## K2HC3N3O3 (Cmcm, UV absorption cut-off edge)
Measured results
optical gap: 4.9 eV

## CsSbS6 (P21/c, at an unstated temperature)
Measured results
optical gap: 2.2 eV

## Gd2SeO2 (P-3m1, roughly, at an unstated temperature, on a powder)
Measured results
optical gap: 3.6 eV

## WS2 (P63/mmc, monolayer, photoluminescence, 300 K)
Measured results
optical gap: 2.0 eV

## Zn0.939Al0.061O (P63mc, doped, hexagonal wurtzite, UV-Vis transmittance)
Measured results
optical gap: 3.5 eV

## Bi2Se3 (R-3m, few layer, 2 layers, tetradymite-type layered, optical absorption)
Measured results
optical gap: 0.8 eV

## Ba2Ca(BO2)6 (R-3, UV transmission cutoff)
Measured results
optical gap: 7.0 eV

## KSc(SeO3)2 (Pnma, UV-vis diffuse reflectance, 298 K)
Measured results
optical gap: 5.4 eV

## Ni3TeO6 (R3, roughly, the onset of strong interband transitions, at 4.2 and 300 K, from optical transmittance, on a single crystal)
Measured results
optical gap: 2.6 eV

## Cd2GeO4 (Pnma, taken as an indirect transition, at an unstated temperature, from photoelectrolysis spectra)
Measured results
optical gap: 3.1 eV

## Pb2Ti4O9F2 (C2/m, at an unstated temperature, by diffuse reflectance spectroscopy)
Measured results
optical gap: 3.0 eV

## NiPS3 (C2/m, nanostructure, 17 layers, absorbance onset)
Measured results
optical gap: 1.4 eV

## Cu2CdGeSe4 (I-42m, taken as a direct gap, at 300 K, from a Tauc plot of absorption, on a single crystal)
Measured results
optical gap: 1.2 eV

## SnO1.985Cl0.015 (P42/mnm, film, UV-vis)
Measured results
optical gap: 3.8 eV

## BN (P-6m2, deep-UV cryogenic micro-photoluminescence of the exciton (direct and indirect excitons quasi-degenerate))
Measured results
optical gap: 6.0 eV

## SnO2 (P42/mnm, film, optical transmission)
Measured results
optical gap: 3.9 eV